Another example is Cu2MgSnS4, with a gap of about 1.6 eV.

RbCu2VS4 has a 1.45 eV gap.

With a gap of 1.62 eV, RbTb2CuSe4 is a semiconductor.

The accepted value for the gap of Cu3NbS3.4Se0.6 is around 2.44 eV.